Experimental results

## Ta0.26Nb0.74VO5 (Pnma)
Measured results
unit cell: a = 11.893 Å, b = 5.533 Å, c = 6.947 Å

## SrCa2WN4 (Pbca)
Measured results
unit cell: a = 9.344 Å, b = 11.318 Å, c = 10.177 Å, 16.82 Å³ per atom

## CrFeTeO6 (P42/mnm, 295 K)
Measured results
unit cell: a = 4.576 Å, c = 9.046 Å

## Er0.25Y0.75FeO3 (Pnma, 295 K)
Measured results
unit cell: c = 5.281 Å

## Ca0.84Tb1.16CoO4 (Cmce)
Measured results
unit cell: b = 11.778 Å

## Mg2Si (Fm-3m, powder, 295 K)
Measured results
unit cell: a = 6.353 Å

## Co2B (I4/mcm)
Measured results
unit cell: a = 5.016 Å, c = 4.22 Å, 8.85 Å³ per atom

## V2NiTe2O10 (P-1, 293 K)
Measured results
unit cell: 11.92 Å³ per atom

## TaN (P-62m)
Measured results
unit cell: a = 5.196 Å, c = 2.911 Å, 11.34 Å³ per atom

## NdHg2 (P-3m1)
Measured results
unit cell: a = 4.904 Å, c = 3.52 Å, 24.44 Å³ per atom

## TaMo (Im-3m)
Measured results
unit cell: a = 3.21 Å

## AlMn2B2 (Cmmm, powder)
Measured results
unit cell: a = 2.923 Å, b = 11.07 Å, c = 2.899 Å

## C6Cl2N2S4 (P21/c, 293 K)
Measured results
unit cell: a = 3.85 Å, b = 7.958 Å, c = 15.528 Å

## Ti0.49Fe0.49V0.02 (Pm-3m, B2 (CsCl type))
Measured results
unit cell: a = 2.981 Å

## Li3HTe (Pm-3m, powder, cubic antiperovskite, 300 K)
Measured results
unit cell: a = 4.222 Å

## LaNi0.6Fe0.4O3 (R-3c, rhombohedral perovskite, hexagonal setting)
Measured results
unit cell: a = 5.506 Å, c = 13.252 Å